- Ca4TbB3O10 (Cm, powder, 295 K): unit cell (measured) a = 8.089 Å, b = 16.032 Å, c = 3.551 Å
- PrVO4 (I41/amd, powder): unit cell (measured) a = 7.363 Å, c = 6.465 Å
- C5H5S3 (P212121, 293 K): unit cell (measured) a = 9.158 Å, b = 11.049 Å, c = 13.757 Å, 13.38 Å³ per atom
- Cd(HO)2 (Cm): unit cell (measured) b = 10.223 Å
- K2Mo2P2O11 (Pbcn): unit cell (measured) a = 9.314 Å, b = 8.868 Å, c = 10.954 Å, 13.31 Å³ per atom
- LiFe(MoO4)2 (P-1, 173 K): unit cell (measured) a = 6.759 Å, b = 7.177 Å, c = 7.24 Å
- TiB (Pnma, polycrystal): unit cell (measured) a = 6.14 Å, b = 3.06 Å, c = 4.57 Å
- TlSbF6 (R-3, powder): unit cell (measured) c = 7.95 Å
- GdInRh (P-62m): unit cell (measured) a = 7.498 Å, c = 3.936 Å, 21.29 Å³ per atom
- BaCoPO4F (P212121, 120 K): unit cell (measured) a = 4.787 Å, b = 9.067 Å, c = 9.655 Å, 13.10 Å³ per atom
- BaIn2Au2 (Pnma, 293 K): unit cell (measured) a = 8.755 Å, b = 4.712 Å, c = 12.368 Å, 25.51 Å³ per atom
- Mg3Al2Si3O12 (Ia-3d): unit cell (measured) a = 11.457 Å, 9.40 Å³ per atom
- C3H10N2Cl2 (P21/c, 173 K): unit cell (measured) 9.76 Å³ per atom
- H4C3O2 (P-1, 150 K): unit cell (measured) 9.30 Å³ per atom
- B2W (P63/mmc, polycrystal): unit cell (measured) a = 2.984 Å, c = 13.886 Å
- AgSnF6 (P-1, powder): unit cell (measured) a = 5.204 Å, b = 5.253 Å, c = 5.632 Å
- AlGa(PO4)2 (C2221): unit cell (measured) a = 7.029 Å, b = 7.013 Å, c = 6.919 Å
- CeB2Ir2C (I4/mmm): unit cell (measured) a = 3.849 Å, c = 10.357 Å
- H10PtC3N2Cl2 (Pbcm, 296 K): unit cell (measured) a = 8.36 Å, b = 7.292 Å, c = 12.95 Å, 10.96 Å³ per atom
- LaSb5O12 (R-3m, 293 K): unit cell (measured) a = 7.271 Å, c = 16.467 Å, 13.96 Å³ per atom
- CsB(CF4)2 (P21/m): unit cell (measured) a = 5.958 Å, b = 7.628 Å, c = 8.3 Å
- Nb3Te4 (P63/m, powder): unit cell (measured) a = 10.671 Å, c = 3.647 Å
- Co2TeO3Cl2 (P21/m): unit cell (measured) a = 5.047 Å, b = 6.633 Å, c = 8.345 Å
- MgSO4 (Pnma): unit cell (measured) a = 8.575 Å, b = 6.699 Å, c = 4.742 Å, 11.35 Å³ per atom